Values from experiment

[measured] LaGaO3 (Pnma): static permittivity = 25
[measured] BaF2 (Fm-3m, 300 K): static permittivity = 7.4
[measured] Mg5Nb4O15 (Cmcm): static permittivity = 11
[measured] NaBr (Fm-3m, 4.2 K): static permittivity = 5.8
[measured] InSb (F-43m): static permittivity = 17
[measured] MgAl2O4 (Fd-3m): static permittivity = 8.8
[measured] Li4Ti5O12 (Fd-3m, 95.7% dense): static permittivity = 32
[measured] CeNbO4 (C2/c, polycrystal): static permittivity = 19
[measured] PbTiO3 (P4mm, in the basal plane): static permittivity = 101
[measured] PbZrO3 (Pbam, polycrystal, 98% dense, 300 K): static permittivity = 80